The bandgap is 2.08 eV for AgAsS2, 0.56 eV for Ga0.832In0.168As0.134Sb0.866, 0.36 eV for InAs, 0.54 eV for In0.82Ga0.18As, 0.23 eV for BaZn2As2, 1.45 eV for Ba2As2Se5, 0.19 eV for As0.41P0.59, 0 eV for UAsS, 1.37 eV for Ba2As1.25Bi0.75Se5 and 0 eV for BaPd2As2.